What is the gap of Zn₂In₂O₅? It is 2.9 eV.

What is the gap of PbCrO₄? It is 2.3 eV.

Another example is Be0.6Zn0.4O, with a gap of around 5.01 eV.

BiPO₄ (P21/c) is a wide-gap material. Its gap is around 3.85 eV.

CoTeO₄ has a 2.42 eV gap.

YMn₂O₅ is known to have a gap of 1.21 eV.